Sr₂CaWO₆
Band gap: 3.6 eV

CaHg
Band gap: 0 eV

CaAs₃
Band gap: 0.17 eV

CaBi₂
Band gap: 0 eV

Ca₂CuO₂Cl₂
Band gap: 2.04 eV

Ca₅In₂Sb₆
Band gap: 0.64 eV